Laboratory data

[lab-measured] CoAs2 (P21/c, 2.8e+18 carriers per cm³, Hall, 295 K): electron mobility = 46 cm²/(V s)
[lab-measured] La0.03Ba0.194Sr0.776SnO3 (Pnma, 300 nm, Hall, 295 K): electron mobility = 6 cm²/(V s)
[lab-measured] Zn0.07Cd0.93S (P63mc, 2.2e+17 carriers per cm³, Hall, 300 K): electron mobility = 200 cm²/(V s)
[lab-measured] TiS3 (P21/m, Hall, 295 K): electron mobility = 30 cm²/(V s)
[lab-measured] In2Se3 (P61, polycrystal, 95% dense, 3.6e+14 carriers per cm³, Hall, 295 K): electron mobility = 27 cm²/(V s)
[lab-measured] BiTeBr (P3m1, 1.4e+19 carriers per cm³, in the basal plane, Hall, 300 K): electron mobility = 310 cm²/(V s)
[lab-measured] Ag2Te (P21/c, 300 K): electron mobility = 8000 cm²/(V s)
[lab-measured] InSe (R3m, 3.2e+14 carriers per cm³, in the basal plane, Hall, 295 K): electron mobility = 1390 cm²/(V s)
[lab-measured] CsBi4Te6Sn0.005 (C2/m, 2.1e+19 carriers per cm³, Hall, 295 K): electron mobility = 325 cm²/(V s)